Table 6. Band-gap energy of some solids
Material	Eg (eV)
Hg(CNO)2	4.4
Ti2AlC	0
C14H8S2	3.25
C3H7NO2S	4.68
CuSCN	3.5
ThC	0
Ta4AlC3	0
Nb4AlC3	0
BC2N	2.0
Cr23C6	0